| Crystal | Eg (eV) |
|---|---|
| lithium chloride (LiCl) | 9.4 |
| C18H10Cl2O2S2 | 2.08 |
| iron(III) oxychloride (FeOCl) | 1.9 |
| Al2Ag2Bi2S3Cl8 | 2.2 |
| Cs2SnCl4.25Br1.75 | 3.77 |
| BaBiClO2 | 3.71 |
| CsPbBr0.9Cl2.1 | 2.72 |
| Ba3FeS4Cl | 1.65 |
| CsSnBrCl2 | 2.42 |
| chromic chloride | 3.0 |